Cs2NaFeCl6 has a wider band gap (2.07 eV) than Cs2Sn2Br3I3 (1.56 eV).

What is the band gap of Cs? It has none, as it is a metal.

The band gap in CsI3 amounts to about 1.79 eV.

The conduction band of Cs2Sn0.25Ti0.75Br6 lies approximately 1.81 eV above its valence band.

It takes approximately 2.44 eV to lift an electron across the band gap of Cs2SnS14.